U3Au3Sn4 is metallic, so its band gap is 0 eV. For gadolinium stannate, $E_g$ = 4.9 eV.